For IrLaSi2, the forbidden gap is zero.

LaGdCuO4 has a 1.8 eV forbidden gap.

La2PbSe4 ($E_g$ = 1.26 eV) is a semiconductor.

Consider La2TiZnO6, which has a forbidden gap of 3.9 eV.

La3AsS5Br2 is known to have a forbidden gap of about 2.83 eV.

Consider LaBiSSeO, which has a forbidden gap of 0.5 eV.